Reported measurements

## NdGaO3 (Pnma, 77 K)
Experimental results
elastic constant C33: 326.3 GPa